Some typical values of the band gap are 3.02 eV for LiLa3GeS7, 0 eV for GeIrTi, 2.49 eV for Cs2CdGe3Se8, 0 eV for Ge10Lu5Rh4, 3.16 eV for cobalt orthogermanate (Co2GeO4) and 3.4 eV for germanium(IV) sulfide (GeS2).